composition, source, standard entropy [J/(mol K)]
"Na2Ti6O13 (C2/m, powder, 298.15 K)", measured, 398.6
"MnH2Cl2O (Pnma, 298 K)", measured, 174.1
"HgSe (F-43m, give or take 1.5, at 298.15 K)", measured, 98.4
"BeO (P63mc, 298.15 K)", measured, 14
"As2O3 (Fd-3m, 298.15 K)", measured, 107.4
"Ge (Fd-3m, 298.15 K)", measured, 31.09
"PtS (P42/mmc, 298.15 K)", measured, 55.06
"UB2 (P6/mmm, 298.15 K)", measured, 55.11
"ZrB2 (P6/mmm, 298.15 K)", measured, 35.94
"DyVO4 (I41/amd, 298.15 K)", measured, 148.3
"Ge0.5P0.5 (C2/m, 298.15 K)", measured, 26.42
"Nb (Im-3m, 298.15 K)", measured, 36.4